Some typical values of the gap are 4.12 eV for KPb₂Br₅, 1.86 eV for Bi₂BrIO₂, 3.27 eV for CdHgC₄(SN)₄, 5.11 eV for KCdCO₃F, 0 eV for PrPt₂B₂C and 5.06 eV for Na₃C₃N₃O₃.